ScCu is a metal (E_g = 0 eV). Gd₂CuO₄ has a band gap of 1.41 eV. Cu₃Pt is a metallic conductor, and has no band gap. CuBi(PSe₃)₂ has a 1.2 eV band gap. Cu₂WO₄ is known to have a band gap of about 1.97 eV. CsCu₅S₃ possesses a band gap of 1.41 eV.